Values from experiment

Measurements on Gd0.2Ce0.8Ni3 (P63/mmc) yield a unit cell of a = 4.986 Å, c = 16.551 Å.
By experiment, one obtains for SrAl2O4 (P21) a unit cell of a = 8.447 Å, b = 8.816 Å, c = 5.163 Å.
By experiment, one obtains for CsNdO2 (P63/mmc) a unit cell of a = 3.672 Å, c = 13.72 Å, 20.03 Å³ per atom.
Measurements on Tb2Ir2O7 (Fd-3m, powder, cubic pyrochlore, 300 K) yield a unit cell of a = 10.23 Å.
By experiment, one obtains for YSb (Fm-3m, 293 K) a unit cell of a = 6.165 Å.
Measurements on Mn0.6Co2.4TeO6 (R-3, 295 K) yield a unit cell of a = 8.66 Å, c = 10.515 Å.
By experiment, one obtains for Cs3Sb0.4Bi1.6Br9 (P-3m1) a unit cell of a = 7.95 Å, c = 9.826 Å.
By experiment, one obtains for V2WO6 (P42/mnm) a unit cell of a = 4.621 Å, c = 8.886 Å, 10.54 Å³ per atom.
Measurements on Mo0.942Re0.058 (Im-3m) yield a unit cell of a = 3.144 Å.
Measurements on Li2GeF6 (P321) yield a unit cell of a = 8.41 Å, c = 4.62 Å, 10.48 Å³ per atom.
Measurements on YFeNiSi2 (I4/mmm) yield a unit cell of a = 3.93 Å, c = 9.76 Å.
Measurements on TaS2 (R3m, 3-layer polytype, powder) yield a unit cell of a = 3.32 Å, c = 17.94 Å.